Experimental results

TiClO (Pmmn, powder, 300 K): Inverse linear compressibility -dp/dln(c) of the layer-stacking c axis of TiOCl under hydrostatic pressure, not biaxial strain; zero-pressure value from a fit up to 8 GPa at 300 K, uncertainty 7 GPa; positive means the axis shortens under pressure | experimental | value 30 GPa
FeAsS (P21/c): Resistance of the cell volume to hydrostatic pressure, K0 = -V dP/dV at zero pressure (positive means the volume shrinks under pressure), from a third-order Birch-Murnaghan fit to cell volumes up to 28.2 GPa with K0' = 5.2(8); uncertainty 9 GPa | experimental | value 123 GPa